With a band gap of 1.43 eV, Ba4SiSb2Se11 is a semiconductor. It takes 2.1 eV to lift an electron across the band gap of Tl2SiSe3. Cu2ZnGeSe4 has a band gap of around 1.63 eV. For GeS0.15Se0.85, the band gap is 1.21 eV. It takes 0.4 eV to lift an electron across the band gap of Pb0.6Ge0.4Se. K4GeSe4 is known to have a band gap of about 2.46 eV. InSbSe3 ($E_g$ = 1.1 eV) is a semiconductor. RuSe2 ($E_g$ = 0.9 eV) is a semiconductor. The band gap is 2.54 eV in CsHgGdSe3, against 0.2 eV in PdSe.